Table 1. Forbidden gap of some solids
Material	E_g (eV)
Zr0.2Ti0.8S3	1.19
Ca3Ti2O7	3.94
CaBi4Ti4O15	3.36
Bi6Fe2Ti3O18	2.5
Ti0.9532V0.0468O2	3.12
BaTiSe3	0.2